Some typical values of the forbidden gap are 0 eV for Y3Pd, 6.0 eV for Y3Sc2Al3O12, 1.78 eV for Cu3YS3 and 0 eV for IrSiY.